Table 4. Energy gap of some solids
Material	$E_g$ (eV)
GdPdBi	0.08
CuInGeSe4	1.26
magnesium germanide	0.54
Cr3Ge	0
Cs2CdGe3S8	3.38
Cs4GeP4S12	3.1
ZrGeTe4	0.5
Cu0.665Ga0.635Ge0.36S2	2.28
Sr2CdGe2OS6	3.13
Li2In2GeSe6	2.3